Some typical values of the energy gap are 0 eV for LaPt5, 0 eV for LaRhSi3, 0 eV for LaAuSb2, 0 eV for La2C2I2, 0 eV for La(FeP)2, 4.6 eV for La3SnGa5O14, 0 eV for La3Ir4Sn13, 2.8 eV for LaSF, 0 eV for LaPd2As2 and 2.53 eV for LaS0.813Se0.187F.